WO2Cl2 (Eg = 2.8 eV) is a semiconductor. How wide is the band gap in Pr3WO6Cl3? It's around 3.34 eV. Pb2WO5 (C2/m) has a 3.9 eV band gap. Ag2WO4 (Eg = 3.21 eV) is a wide-gap material.